[experimental] LiInS2 (Pna21, from 293 to 328 K, by optical interferometry, on a single crystal): piezoelectric coefficient d33 = 7.5 pC/N